RbTb2CuSe4
Band gap: 1.62 eV

RbCaF3
Band gap: 10.9 eV